Take the band gap of ScNiSb to be 0.38 eV.

NiO is a wide-gap material. Its band gap is 3.85 eV.

ZrNi₂Al is a metal (Eg = 0 eV).

NiWO₄ (Eg = 2.97 eV) is a semiconductor.